Measured properties

formula & method & unit cell \\
\hline
CoRhMnGe (F-43m, LiMgPdSn-type (Y-type) cubic Heusler, 300 K) & experiment & a = 5.89 Å \\
AlF3 (P321) & experiment & a = 4.93 Å, c = 6.25 Å, 10.96 Å³ per atom \\
CsReO4 (Pnma, powder, 295 K) & experiment & a = 5.748 Å, b = 5.988 Å, c = 14.293 Å \\
Cr0.998Fe0.002O2 (P42/mnm, 300 K) & experiment & a = 4.425 Å, c = 2.919 Å \\
PrFe4Cu3O12 (Im-3, 300 K) & experiment & a = 7.404 Å, 10.15 Å³ per atom \\
Ga4Ge(PbS3)4 (P-421c) & experiment & a = 12.673 Å, c = 6.128 Å \\
K3Hg11 (Immm) & experiment & a = 5.122 Å, b = 10.063 Å, c = 14.782 Å, 27.21 Å³ per atom \\
TiNiSn (F-43m) & experiment & a = 5.941 Å \\
N7H5 (P21/c, 150 K) & experiment & 8.82 Å³ per atom \\
Ba7Ru4Cl2O15 (R-3m) & experiment & a = 5.779 Å, c = 51.673 Å, 17.79 Å³ per atom \\
Ag2INO3 (P212121) & experiment & a = 7.435 Å, b = 7.776 Å, c = 17.134 Å, 17.69 Å³ per atom \\
Na4Al3Si3ClO12 (P-43n) & experiment & a = 8.881 Å, 15.23 Å³ per atom \\
RbMoF6 (R-3, powder) & experiment & c = 7.79 Å \\
CsTe2O6 (R-3m, 110 K) & experiment & a = 7.269 Å, c = 18.303 Å, 15.51 Å³ per atom \\
K3Nd(BO3)2 (Pnma, 296 K) & experiment & a = 9.06 Å, b = 7.153 Å, c = 11.213 Å \\
C7H13InO2 (P-1, 90 K) & experiment & 9.91 Å³ per atom \\